LaFS0.81Se0.19 is characterized by a bandgap of approximately 2.53 eV.

LaF3 has a bandgap of 9.7 eV.

LaBe13 has a bandgap of 0 eV. It is a metal.

La2O2SO4 exhibits a bandgap of 5.3 eV.

Consider LaMg6Ga6S16, which has a bandgap of about 3.0 eV.

The bandgap of BiLa is 0 eV, as it is metallic.